CePt2Si2
Band-gap energy: 0 eV

CeIn3
Band-gap energy: 0 eV

cerium scandate (CeScO3)
Band-gap energy: 2.91 eV

CaCe2S4
Band-gap energy: 2.15 eV

CePtAl3
Band-gap energy: 0 eV

CeRu4P12
Band-gap energy: 0.08 eV

CeCoGe2
Band-gap energy: 0 eV

CeFe2Al10
Band-gap energy: 0.06 eV

CeCoSi3
Band-gap energy: 0 eV

Ce3Sn
Band-gap energy: 0 eV